Another example is neodymium ditelluride, with a forbidden gap of 0.48 eV.

Neodymium(II) oxide is a metal, with no forbidden gap.

For neodymium hafnate, the forbidden gap is 5.0 eV.

How wide is the forbidden gap in Nd2SO2? It's 4.28 eV.

NdPt3Si is metallic, so its forbidden gap is 0 eV.

RbNdTa2O7 is a wide-gap material whose forbidden gap is around 4.54 eV.

Nb3Tl is a metallic conductor, and has no forbidden gap.

Sr2GaNbO6 has a wider forbidden gap (3.8 eV) than sodium metaniobate (NaNbO3) (3.4 eV).

The forbidden gap of diniobium nitride is 0 eV, as it is metallic.